How wide is the energy gap in HfS0.4Se1.6? It's 1.35 eV. Consider Y2S3, which has an energy gap of around 2.58 eV.